Cd2Hg2Br2S2 exhibits an energy gap of 2.41 eV. Another example is Hg3AsS4Cl, with an energy gap of around 2.41 eV.